RbAu3Se2 (P-3m1) | lab-measured | unit cell a = 6.112 Å
Ce4Si3S12 (R3c) | lab-measured | unit cell a = 19.174 Å, c = 7.994 Å, 22.33 Å³ per atom
Sr2VO4 (I4/mmm, ceramic, tetragonal K2NiF4-type) | lab-measured | unit cell a = 3.835 Å, c = 12.565 Å
CeSi1.8Ge0.2 (I41/amd) | lab-measured | unit cell a = 4.194 Å, c = 13.86 Å
MnAgPO4 (P-1) | lab-measured | unit cell b = 6.629 Å
Ba2MnZn2As2O2 (I4/mmm, powder, 295 K) | lab-measured | unit cell a = 4.243 Å, c = 19.509 Å
Sr2TbIrO6 (P21/c, powder, 295 K) | lab-measured | unit cell a = 5.76 Å, b = 5.751 Å
UGeTe (I4/mmm, powder) | lab-measured | unit cell a = 4.11 Å
NaSrSb (P-62m, 200 K) | lab-measured | unit cell c = 4.848 Å
C12H28N2O4Pd (P-1, 293 K) | lab-measured | unit cell 9.41 Å³ per atom
As2.08Se2.28S0.64 (P21/c) | lab-measured | unit cell b = 9.742 Å
CaCo2As2 (I4/mmm, ThCr2Si2-type collapsed tetragonal) | lab-measured | unit cell c = 10.273 Å
CsAgC2 (P42/mmc) | lab-measured | unit cell c = 8.528 Å
WTe2 (Pmn21, monolayer, 1T' monolayer) | lab-measured | unit cell a = 3.5 Å
FeSe0.7S0.3 (P4/nmm) | lab-measured | unit cell a = 3.75 Å, c = 5.399 Å
LiClO4 (Pnma, 173 K) | lab-measured | unit cell a = 8.645 Å, b = 6.851 Å, c = 4.825 Å, 11.91 Å³ per atom